Li2BaSnS4
Forbidden gap: 3.07 eV

LiIO3
Forbidden gap: 4.37 eV

Li3AlP2
Forbidden gap: 2.75 eV

Li3Sb (hexagonal)
Forbidden gap: 1.0 eV

LiRh
Forbidden gap: 0 eV

Li2BaGeS4
Forbidden gap: 3.66 eV